The conduction band of ZrS3 lies 2.1 eV above its valence band.

BaHf0.176Zr0.824S3 is characterized by a band gap of 1.88 eV.

What is the band gap of Pu3S4? It is around 0.5 eV.

For Bi2Te2S, Eg = 0.22 eV.

The conduction band of CsCu5S3 lies 1.41 eV above its valence band.

Consider SnS1.4Se0.6, which has a band gap of about 1.65 eV.